It takes approximately 1.9 eV to lift an electron across the gap of NdZnAsO.

The gap of neodymium ferrite (NdFeO3) is 2.06 eV.

How wide is the gap in NdCuTeO? It's approximately 2.26 eV.

NdGa2 is a metal, with no gap.

Another example is Li2Nd2Ti3O10, with a gap of 3.65 eV.

Take the gap of dineodymium trisulfide to be approximately 2.65 eV.

Neodymium monosulfide (NdS) has no gap: it is a metal.

NGO (NdGaO3) is a wide-gap material with a gap of 3.8 eV.

For neodymium, the gap is zero.

Another example is neodymium sesquiselenide, with a gap of about 1.6 eV.